The gap of ZrAl is 0 eV, as it is metallic.

NaZrCuS₃ is a semiconductor. Its gap is 1.4 eV.